Q: What Eu2+ Stokes shift has been measured for BaBPO5 (P3121)?
A: 0.16 eV.